The bandgap in tetravanadium heptoxide (V4O7) amounts to 0.15 eV.

It takes about 2.0 eV to lift an electron across the bandgap of chromic anhydride (CrO3).

It takes about 3.5 eV to lift an electron across the bandgap of IGZO.

The bandgap in lanthanum hafnium oxynitride (LaHfO2N) amounts to 3.35 eV.

The bandgap of Ba3Zn6(TeO6)(Si2O7)2 is approximately 4.4 eV.

With a bandgap of 4.4 eV, SrTa2O6 (orthorhombic) is a wide-gap material.